Cs6Sn2Se4(PSe5)2 is known to have a gap of around 2.09 eV.

The gap is 2.04 eV in caesium antimony iodide, against 1.47 eV in CsNiI3.

Cesium molybdenyl iodate's gap is approximately 3.1 eV.